Table 4. Band gap of some solids
Material	Eg (eV)
barium bismuth titanate (BaBi₄Ti₄O₁₅)	3.3
Ti₃Se₄	0
zirconium titanate (ZrTiO₄)	3.65
lanthanum titanium trioxide (LaTiO₃)	0.2